The band gap is 0.9 eV for KZrCuSe3, 3.09 eV for Ba3Sc2Cu2Se2O5, 1.4 eV for CuTeI, 2.22 eV for Cu1.93Zn0.98Si1.03Se4, 0.29 eV for Cu2.95SbSe4 and 0.9 eV for CuSnCrS4.